Some typical values of the gap are 3.2 eV for Li₅GaSe₄, 1.84 eV for LiGa0.55In0.45Te2, 11.0 eV for LiLuF₄, 3.71 eV for LiNb₃O₈, 3.18 eV for Li₂Mg₂Ge₂S₆ and 6.1 eV for LiI.